The band gap is 3.8 eV for La₂Ti₂O₇, 1.0 eV for La₄FeSb₂S₁₀, 2.53 eV for LaFS0.81Se0.19, 0 eV for LaIrP, 0 eV for LaFe₄P₁₂ and 1.1 eV for LaMnO₃.